Bandgap
- Cd5Te4Se: 1.43 eV
- Cd0.9766Zn0.0234Te: 1.51 eV
- Cs2CdGe3Se8: 2.49 eV
- CdSnSCl2: 2.87 eV